Band gap
- CoU6: 0 eV
- cobalt diphosphide (CoP2): 0.34 eV
- CeCo9Si4: 0 eV
- Cr3Os: 0 eV